The band gap of MnSb2S4 (1.0 eV) is narrower than that of LiLaSiS4 (3.71 eV).